Take the forbidden gap of BeSe to be around 4.2 eV.

For Cd0.9Be0.1Te, E_g = 1.72 eV.

OsBe₂ is a metal, with no forbidden gap.

CeBe₁₃ has no forbidden gap: it is a metal.

Another example is Zn0.59Be0.41Se, with a forbidden gap of about 3.64 eV.

Be₁₃Eu is a metallic conductor, and has no forbidden gap.

The forbidden gap of BeAu is 0 eV, as it is metallic.

LaBe₁₃ is a metal (E_g = 0 eV).

CrBe₁₂ is a metal, with no forbidden gap.

The forbidden gap of ThBe₁₃ is 0 eV, as it is metallic.